Consider PbClF, which has a band gap of 5.2 eV. It takes about 0.24 eV to lift an electron across the band gap of Pb0.97Sn0.03Se. How wide is the band gap in CsPbBr2.4Cl0.6? It's 2.41 eV. Na8Pb2(Ge2S6)2's band gap is approximately 2.43 eV. For PbIn6Te10, the band gap is 1.08 eV. Pb2P2S6 is a semiconductor whose band gap is 2.57 eV.